What is the band gap of InGaZn9O12? It is approximately 3.02 eV.

The conduction band of yttrium aluminium borate lies 7.5 eV above its valence band.

Potassium perchlorate has a 6.0 eV band gap.

The band gap of copper(II) pyrovanadate (Cu2V2O7) is around 2.2 eV.